What is the gap of LaVSb₃? It has none, as it is a metal.

With a gap of 3.18 eV, LaBS₃ is a wide-gap material.

LaNiC₂ has a gap of 0 eV. It is a metal.

La₃LuSe₆ is a semiconductor with a gap of about 1.26 eV.

LaPt₂B₂C is a metal (Eg = 0 eV).

La₃Pt₄ is a metal (Eg = 0 eV).

La₃WO₆Cl₃ exhibits a gap of 3.84 eV.

La is a metallic conductor, and has no gap.

The conduction band of CsLaGeS₄ lies 3.6 eV above its valence band.

La₅Rh₄ is a metallic conductor, and has no gap.